| Crystal | Band gap (eV) |
|---|---|
| RbPb2Nb3O10 | 2.6 |
| CsPbBr2Cl | 2.57 |
| Pb3.0SBr2.6I1.5 | 2.33 |
| Cu2PbGeS4 | 1.55 |
| Pb4(BO3)2SO4 | 3.65 |
| Ca2PbO4 | 2.94 |
| PbTe | 0.31 |
| PbGa4S7 | 3.08 |
| Pb2.2Sn0.8O4 | 2.5 |
| PbI2 | 2.32 |